KHfCuS3
Band gap: 1.7 eV

HfS2
Band gap: 1.96 eV

HfS1.2Se0.8
Band gap: 1.66 eV

Ba4Hf1.056Zr2.944S12
Band gap: 1.88 eV

HfSi2
Band gap: 0 eV

Hf5Re24
Band gap: 0 eV